The valence and conduction bands of Tl2Hg3Se4 are separated by 1.57 eV. RbPbPSe4 is a semiconductor whose band gap is around 2.07 eV.